As measured, CePtSi3 (I4mm, 300 K) is found to have a unit cell of a = 4.322 Å. LiCoO2 (R-3m, powder, layered rhombohedral (alpha-NaFeO2 type), hexagonal setting) was studied experimentally, and its unit cell equals a = 2.814 Å, c = 14.043 Å. As measured, Ba2MnMoO6 (Fm-3m) is found to have a unit cell of a = 8.168 Å, 13.62 Å³ per atom. C28H20F4N6 (P21/m, 300 K) was studied experimentally, and its unit cell equals a = 6.669 Å, b = 22.884 Å, c = 8.37 Å. Sr3TaFe3Si2O14 (P321, powder, langasite, 300 K) was studied experimentally, and its unit cell equals a = 8.278 Å, c = 5.128 Å. As measured, C12H14MgN4O10 (P-1, 292 K) is found to have a unit cell of 9.51 Å³ per atom. As measured, Ni1.4Rh0.6P (P-62m) is found to have a unit cell of a = 5.97 Å, c = 3.45 Å. ZrCu (Pm-3m) was studied experimentally, and its unit cell equals a = 3.262 Å. As measured, AgOsF6 (P-4c2, powder) is found to have a unit cell of a = 4.92 Å, c = 9.58 Å. As measured, Hg2Os2O7 (Fd-3m, cubic pyrochlore, 300 K) is found to have a unit cell of a = 10.245 Å. TiO2 (I41/amd, film) was studied experimentally, and its unit cell equals a = 3.785 Å, c = 9.511 Å. As measured, CH4N2S (P21/c, powder, 300 K) is found to have a unit cell of a = 4.237 Å, b = 7.145 Å, c = 13.009 Å. As measured, Ba2YOsO6 (Fm-3m, powder, 295 K) is found to have a unit cell of a = 8.351 Å. Fe3Pt (Pm-3m) was studied experimentally, and its unit cell equals a = 3.87 Å, 14.49 Å³ per atom. Hg3As2F12 (P21/c) was studied experimentally, and its unit cell equals 16.97 Å³ per atom. As measured, Cs2S5 (P212121) is found to have a unit cell of a = 6.78 Å, b = 7.148 Å, c = 18.48 Å, 31.99 Å³ per atom. As measured, Cs3In2Cl9 (R-3c) is found to have a unit cell of a = 12.73 Å, c = 18.24 Å, 30.47 Å³ per atom. As measured, EuGaSn (P63/mmc, 292 K) is found to have a unit cell of a = 4.524 Å, c = 18.067 Å, 26.69 Å³ per atom. As measured, AgCrO2 (R-3m, delafossite) is found to have a unit cell of a = 2.984 Å. As measured, H2C2N (Pna21, 225 K) is found to have a unit cell of a = 11.664 Å, b = 9.479 Å, c = 3.775 Å, 10.43 Å³ per atom. ThC2 (C2/c, powder, monoclinic C2/c) was studied experimentally, and its unit cell equals a = 6.691 Å, b = 4.231 Å, c = 6.744 Å. Ag0.461Pd0.539 (Fm-3m, 124 nm) was studied experimentally, and its unit cell equals a = 3.975 Å. As measured, Li2H4C2SN2O6 (P21/c, 110 K) is found to have a unit cell of 9.63 Å³ per atom. As measured, EuLiGe2 (Pnma, 200 K) is found to have a unit cell of c = 11.01 Å. As measured, Ti2N (I41/amd, powder) is found to have a unit cell of a = 4.149 Å, c = 8.786 Å. La1.85Ba0.15CuO4 (Cmce, 90 K) was studied experimentally, and its unit cell equals a = 5.335 Å. C14H6F2IN (P-1, 293 K) was studied experimentally, and its unit cell equals 12.53 Å³ per atom. As measured, BaZr0.8Co0.2O3 (Pm-3m, nanostructure) is found to have a unit cell of a = 4.171 Å. As measured, Li2Si3O7 (Pbcm, 298 K) is found to have a unit cell of a = 5.997 Å, b = 4.869 Å, c = 19.648 Å, 11.95 Å³ per atom. As measured, Fe3O4 (Fd-3m, inverse spinel) is found to have a unit cell of a = 8.397 Å. As measured, CaMg(SiO3)2 (C2/c) is found to have a unit cell of a = 9.743 Å, b = 8.923 Å, c = 5.251 Å. RbFeCl3 (P63/mmc, powder, 4.2 K) was studied experimentally, and its unit cell equals a = 6.99 Å, c = 5.95 Å.